Task: give the experimental result for Ca3Cu2(BrO2)2 (I4/mmm, powder).
Answer: unit cell a = 3.865 Å, c = 23.62 Å

Q: What unit cell has been measured for NaU2B10O24 (Cc, 296 K)?
A: 11.53 Å³ per atom.

Task: give the experimental result for EuYSi4N7 (P63mc, powder).
Answer: unit cell a = 6.012 Å, c = 9.787 Å

Q: What unit cell has been measured for C3H8ON2F (P1, 293 K)?
A: 8.15 Å³ per atom.